How wide is the band gap in Ag2BiO3? It's about 1.25 eV. Consider BiRhO3, which has a band gap of 1.3 eV. The conduction band of BiBr lies 0.22 eV above its valence band. BiCu is a metal ($E_g$ = 0 eV). Another example is Cd2BiVO6, with a band gap of around 2.78 eV. Cs3Bi0.4Sb1.6Br9 exhibits a band gap of approximately 2.47 eV.